Cs2SnCl2.35Br3.65
Bandgap: 3.4 eV

TlPb₂Br₃I₂
Bandgap: 2.53 eV

KBr
Bandgap: 7.4 eV

InBr
Bandgap: 2.13 eV

Cs₂PdBr₆
Bandgap: 1.6 eV

Mo₆S₃Br₆
Bandgap: 1.64 eV